formula	value (measured) [dimensionless (g-factor)]
Si (Fd-3m): Electron g-factor (moment = g/2 Bohr magnetons for spin 1/2) of the isolated neutral interstitial (not substitutional) lithium donor in silicon under uniaxial stress, field parallel to the [100] tetragonal axis of its g-tensor; dilute limit	1.9997